- Sr(CoP)2 (I4/mmm, powder, 10 K): unit cell (experimental) a = 3.776 Å, c = 11.625 Å
- Sn0.95Fe0.05O2 (P42/mnm): unit cell (experimental) a = 4.739 Å, c = 3.185 Å
- C18H12N6NiS4 (P-1, 15 K): unit cell (experimental) 12.39 Å³ per atom
- (NH4)3TaO8 (I-42m, powder): unit cell (experimental) c = 8.612 Å
- BaIn2As2 (P2/m, monoclinic EuGa2P2 type, 200 K): unit cell (experimental) a = 10.275 Å, b = 4.301 Å, c = 13.332 Å
- FeNbF6 (R-3, powder): unit cell (experimental) c = 14.072 Å
- RbH4C3S3N3O (P-1, 299 K): unit cell (experimental) 14.56 Å³ per atom
- Ti3.14Al0.804Si0.056 (P63/mmc): unit cell (experimental) a = 5.807 Å, c = 4.664 Å
- C12H14N2O2S4 (P21/c, 296 K): unit cell (experimental) a = 13.802 Å, b = 8.152 Å, c = 7.032 Å
- CdBiSe2I (C2/m, 293.15 K): unit cell (experimental) a = 13.659 Å
- H8AuC2S2N4Cl (C2/c, 293 K): unit cell (experimental) 12.55 Å³ per atom
- MnSb2O6 (P321, powder, chiral trigonal, 300 K): unit cell (experimental) a = 8.801 Å, c = 4.724 Å
- C7H4S (P21/c, 123 K): unit cell (experimental) 11.02 Å³ per atom
- MgMoH2O5 (P-1): unit cell (experimental) a = 5.662 Å, b = 5.861 Å, c = 6.869 Å
- Au3F8 (P21/c, powder): unit cell (experimental) a = 5.203 Å
- Mg2TiO4 (Fd-3m): unit cell (experimental) a = 8.454 Å